The accepted value for the bandgap of Sr3SbN is 1.15 eV.

Strontium bismuth tantalum oxide is a wide-gap material whose bandgap is around 4.0 eV.

SrC6 has a bandgap of 0 eV. It is a metal.

Ba0.35Sr0.65Si2 possesses a bandgap of approximately 1.15 eV.